BiPdTe is a metallic conductor, and has no band gap. ScPdSb is characterized by a band gap of 0.23 eV. LuPd3 is a metallic conductor, and has no band gap. Pd2HfIn has a band gap of 0 eV. It is a metal. The valence and conduction bands of Bi2Pd(SeO3)4 are separated by 2.06 eV. Pd16S7 has a band gap of 0 eV. It is a metal.